In the laboratory, Pd0.476Cu0.524 (Fm-3m, film) shows a unit cell of a = 3.77 Å.
In the laboratory, FeCoPO4F (Cc) shows a unit cell of 11.3 Å³ per atom.
In the laboratory, BaFe1.883Co0.117As2 (I4/mmm) shows a unit cell of a = 3.96 Å, c = 12.99 Å.
In the laboratory, Cs2ZnGe3S8 (P21/c, 293 K) shows a unit cell of 27.5 Å³ per atom.